Another example is CuTaO3, with a forbidden gap of 2.23 eV. The forbidden gap of CuInS0.4Se1.6 is 0.99 eV. Cu2Ga4Te7 possesses a forbidden gap of about 1.04 eV. Take the forbidden gap of Cu2GeS3 to be approximately 1.59 eV. With a forbidden gap of approximately 2.53 eV, C16H24Cl4CuN2 is a semiconductor. Consider Cu2Ga2.4ZnS5.6, which has a forbidden gap of about 2.3 eV. CuGa3Se5 is a semiconductor whose forbidden gap is about 1.82 eV. Another example is Cu2PbGeS4, with a forbidden gap of about 1.55 eV. The forbidden gap of Sr3Sc2Cu2S2O5 is approximately 3.14 eV. With a forbidden gap of about 2.0 eV, Cu3V2O8 is a semiconductor.